Values from experiment

composition, source, value [meV per at.% Bi]
"InAs (F-43m): Change in the band gap of InAs1-xBix, taken from the photoluminescence peak energy, per 1% of As replaced by Bi, for up to about 3% Bi; negative means the gap narrows as Bi is added", lab-measured, -55